gold monoselenide (AuSe)
Band gap: 0.6 eV

Ga₂Se₃ (sphalerite)
Band gap: 1.98 eV

Gd1.05Sc0.95Se3
Band gap: 1.2 eV

AgBi(PSe₃)₂
Band gap: 1.4 eV